What is the band gap of SrCrO4? It is approximately 2.44 eV. The band gap of CdCr2Se4 is approximately 1.3 eV. CrSi2 is known to have a band gap of around 0.35 eV. The band gap of CrB2 is 0 eV, as it is metallic. CrFeO3 possesses a band gap of 1.67 eV. Cr is a metallic conductor, and has no band gap.